Experiment gives C30H8F4O4 (P21/c, 100 K) a unit cell of a = 7.239 Å, b = 10.792 Å, c = 24.598 Å.

Experiment gives Eu2In (Pnma) a unit cell of a = 7.445 Å, b = 5.573 Å, c = 10.306 Å, 35.63 Å³ per atom.

Experiment gives InSeI (I41/a) a unit cell of a = 18.618 Å, c = 10.094 Å, 36.45 Å³ per atom.

Experiments find that LiNb0.25Ta0.75O3 (R3c) has a unit cell of a = 5.156 Å, c = 13.753 Å.

Experiments find that Yb3S4 (Pnma) has a unit cell of a = 12.71 Å, b = 3.8 Å, c = 12.88 Å, 22.22 Å³ per atom.

Experiments find that AlF3 (R-3c) has a unit cell of a = 4.931 Å, c = 12.446 Å, 10.92 Å³ per atom.

Experiment gives ScVO4 (I41/amd) a unit cell of a = 6.78 Å, c = 6.12 Å, 11.72 Å³ per atom.

Experiment gives C5H11O2N (P21/c, 100 K) a unit cell of 8.79 Å³ per atom.

Experiment gives ScV2Ga4 (I4/mmm) a unit cell of a = 6.432 Å, c = 5.216 Å.

Experiments find that Sc3CoC4 (Immm, powder, orthorhombic high-temperature phase, 300 K) has a unit cell of a = 3.397 Å, b = 4.374 Å, c = 11.997 Å.

Experiment gives Sr8Ga16Ge30 (Pm-3n, ceramic, type-I clathrate) a unit cell of a = 10.731 Å.

Experiments find that La2MgIrO6 (P21/c, powder) has a unit cell of a = 5.588 Å, b = 5.628 Å.